Some typical values of the band-gap energy are 2.23 eV for LiCu3TiS4, 2.0 eV for Li2ZnSnSe4, 4.12 eV for Li4MgGe2S7, 3.45 eV for Li2In2GeS6, 0 eV for Li2SrMn2N2, 4.1 eV for LiNb0.75Ta0.25O3, 2.47 eV for Li2BaSiSe4, 3.54 eV for Li0.8Zn0.2Ge1.8Ga0.2N3, 4.09 eV for LiNb0.3Ta0.7O3 and 3.94 eV for Li2SrSiS4.